Laboratory data

CaAl4Ir2 (P4/ncc, 295 K) | experimental | unit cell c = 7.791 Å
CaAl2Si2H4O10 (Pna21, 110 K) | experimental | unit cell a = 13.094 Å, b = 8.762 Å, c = 5.855 Å, 8.84 Å³ per atom
C10H10O3 (P-1, 298 K) | experimental | unit cell 9.65 Å³ per atom
C19H20O4 (P1, 296 K) | experimental | unit cell 9.29 Å³ per atom